Consider ZnSc₂S₄, which has a bandgap of about 2.1 eV. The bandgap in Mg(ScS₂)₂ amounts to approximately 3.0 eV. With a bandgap of 1.1 eV, scandium phosphide is a semiconductor. The bandgap of scandium monosilicide (ScSi) is 0 eV, as it is metallic. How wide is the bandgap in Sr₂ScO₃F? It's 5.38 eV. Take the bandgap of Gd₃Sc₂Ga₃O₁₂ to be 6.4 eV. Scandium (Sc) is a metallic conductor, and has no bandgap. For TaFeSb, the bandgap is 0.53 eV. MgTi(NiSb)₂ has a 0.22 eV bandgap. With a bandgap of 0.7 eV, Sr₃AlSb₃ is a semiconductor.